| Compound | E_g (eV) |
|---|---|
| Sr2IrO4 | 0.62 |
| YOF | 7.2 |
| Sr3Sc2Cu2S2O5 | 3.14 |
| Bi2W2O9 | 3.0 |
| NaAl11O17 | 6.0 |
| PrFeO3 | 1.99 |
| Bi3O4Cl | 2.8 |
| Ca2V2O7 | 2.67 |
| Sr2YNbO6 | 3.9 |
| BiSnSbO6 | 2.83 |